Bandgap
- scandium monophosphide: 1.1 eV
- BiPO₄ (P21/c): 3.85 eV
- silicon phosphide (SiP): 1.71 eV
- CuBi(PSe₃)₂: 1.2 eV
- rhodium monophosphide: 0 eV
- Zn₃(PS₄)₂: 3.3 eV
- lithium hexathiohypodiphosphate (Li₄P₂S₆): 3.74 eV
- V₂PO₅: 0.48 eV
- LaIrP: 0 eV
- ruthenium tetraphosphide: 0.38 eV